Table 6. Energy gap of some solids
Material	$E_g$ (eV)
In0.91Ga0.09As	0.47
RhAsS	1.2